The band gap of dicalcium stannide (Ca2Sn) (0.9 eV) is narrower than that of calcium ferrite (CaFe2O4) (1.9 eV). Ca3Ti2O7 (Eg = 3.94 eV) is a wide-gap material. Ca2Os2O7 is characterized by a band gap of approximately 0.24 eV. CaLa2Ti3O10 is known to have a band gap of 3.4 eV. Ca5Sb2(NH)2 is known to have a band gap of 1.88 eV.